Band-gap energy
- CsSmGeSe₄: 2.2 eV
- SmPt₃Si: 0 eV
- K₃Sm(AsS₄)₂: 2.2 eV
- Sm₄GaSbS₉: 2.23 eV